Experimental results

Ag2.04Pd0.96 (Fm-3m, 136 nm) by measurement -> unit cell a = 4.029 Å
Lu2CBr2 (R-3m, 3-layer polytype) by measurement -> unit cell a = 3.666 Å, c = 28.799 Å
YCrO3 (Pnma, powder, orthorhombic distorted perovskite, Pnma setting, 300 K) by measurement -> unit cell a = 5.522 Å, b = 7.547 Å, c = 5.252 Å
Ce3Si2S8Br (C2/c) by measurement -> unit cell 23.59 Å³ per atom
C15H17 (P-1, 293 K) by measurement -> unit cell 9.25 Å³ per atom
CsAlSiO4 (Pna21) by measurement -> unit cell a = 8.875 Å, b = 9.414 Å, c = 5.435 Å
CaCr2O4 (Pmmn) by measurement -> unit cell a = 5.836 Å, b = 11.059 Å, c = 5.114 Å, 11.79 Å³ per atom
DyOCl (P4/nmm, powder) by measurement -> unit cell a = 3.911 Å, c = 6.62 Å
LuRh2 (Fd-3m) by measurement -> unit cell a = 7.422 Å, 17.04 Å³ per atom
ThTeSO7 (P21/c, 293 K) by measurement -> unit cell 14.48 Å³ per atom
Ni0.624Au0.376 (Fm-3m, nanostructure) by measurement -> unit cell a = 3.79 Å
Sm3Ge4Ru2 (C2/m) by measurement -> unit cell 20.09 Å³ per atom
PrCd11 (Pm-3m, powder) by measurement -> unit cell a = 9.305 Å
Li2Pb9P12O40 (P-1, 296 K) by measurement -> unit cell a = 7.416 Å, b = 7.751 Å, c = 15.567 Å
MgCO3 (R-3c) by measurement -> unit cell a = 4.637 Å, c = 15.023 Å, 9.32 Å³ per atom
Ce4S3O4 (Pbam) by measurement -> unit cell a = 6.851 Å, b = 14.529 Å, c = 3.958 Å, 17.91 Å³ per atom